Measured properties

Task: give the experimental result for DyCo4Ga (P6/mmm, 295 K).
Answer: unit cell a = 4.995 Å, c = 4.017 Å

Q: What unit cell has been measured for CaCrH2O5 (Pbca)?
A: a = 8.014 Å, b = 8.147 Å, c = 12.761 Å, 11.57 Å³ per atom.

Task: give the experimental result for GdInAu (P-62m).
Answer: unit cell a = 7.7 Å, c = 3.98 Å, 22.71 Å³ per atom

Task: give the experimental result for V15Ni (Im-3m).
Answer: unit cell a = 3.012 Å

Task: give the experimental result for BaV2(P2O7)2 (P-1).
Answer: unit cell a = 6.269 Å, b = 7.864 Å, c = 6.159 Å

Task: give the experimental result for TiAlNi2 (Fm-3m).
Answer: unit cell a = 5.87 Å

Q: What unit cell has been measured for CoH4(ClO)2 (C2/m)?
A: a = 7.315 Å, b = 8.544 Å, c = 3.581 Å.

Q: What unit cell has been measured for UNiSn (F-43m)?
A: a = 6.384 Å, 21.68 Å³ per atom.

Task: give the experimental result for CrNb3S6 (P6322, powder, hexagonal Nb3CoS6 type).
Answer: unit cell a = 5.741 Å, c = 12.101 Å

Task: give the experimental result for MnGa2Co (Fm-3m, powder, 6 K).
Answer: unit cell a = 5.809 Å

Q: What unit cell has been measured for Mg3Si2H4O9 (P63cm, 293 K)?
A: a = 5.317 Å, c = 14.551 Å, 9.90 Å³ per atom.

Task: give the experimental result for Ba2GaGeN (P21/m).
Answer: unit cell 26.90 Å³ per atom

Task: give the experimental result for CN (Pnnm).
Answer: unit cell a = 3.935 Å

Q: What unit cell has been measured for Cr2Te3 (P-31c, powder, trigonal, 300 K)?
A: a = 6.799 Å, c = 12.107 Å.

Q: What unit cell has been measured for V4Cu9Cl2O18 (P-1)?
A: 13.40 Å³ per atom.

Task: give the experimental result for Ba0.8Nb5O8 (P4/m).
Answer: unit cell a = 6.608 Å, c = 4.107 Å

Task: give the experimental result for HoNi4Ga (P6/mmm).
Answer: unit cell a = 4.931 Å, c = 4.037 Å

Task: give the experimental result for Nb3Sn (Pm-3n, powder).
Answer: unit cell a = 5.292 Å

Task: give the experimental result for K2LiInAs2 (Cmce).
Answer: unit cell a = 12.853 Å, b = 15.514 Å, c = 6.392 Å, 26.55 Å³ per atom

Task: give the experimental result for LiCu2O2 (Pnma, powder, orthorhombic, Pnma setting, 300 K).
Answer: unit cell a = 5.73 Å, b = 2.859 Å, c = 12.419 Å

Q: What unit cell has been measured for Ag2MgAlF7 (Imma, powder)?
A: a = 7.197 Å, b = 10.01 Å, c = 7.571 Å.

Q: What unit cell has been measured for Cu3PS4 (Pmn21, 296 K)?
A: a = 7.289 Å, b = 6.334 Å, c = 6.083 Å.

Task: give the experimental result for BaFeF4 (Cmc21).
Answer: unit cell b = 14.86 Å

Q: What unit cell has been measured for CaMg3SiN4 (I41/a, 293 K)?
A: a = 11.424 Å, c = 13.445 Å, 12.18 Å³ per atom.